Forbidden gap
- ZnP2 (P41212): 2.21 eV
- Mg2PN3: 5.0 eV
- Zn2PN3: 3.7 eV
- BaGe7P12: 1.6 eV
- cadmium phosphorus triselenide: 2.28 eV
- In3As2P: 0.7 eV
- Cd2P3I: 1.74 eV
- Si4P4Ru: 1.9 eV
- Li6PS5Cl: 3.88 eV
- LaZn3P3: 0.4 eV